When CrNi2.35 (Fm-3m) is measured, the unit cell is a = 3.56 Å.